Pb3Se2Br2
Gap: 1.48 eV

Cs2SnI3Br3
Gap: 1.43 eV

mercury dibromide (HgBr2)
Gap: 3.6 eV

CsPbBr2.1Cl0.9
Gap: 2.47 eV

Cs3Bi0.8Sb1.2Br9
Gap: 2.45 eV

copper(I) tetrabromoaluminate (CuAlBr4)
Gap: 4.39 eV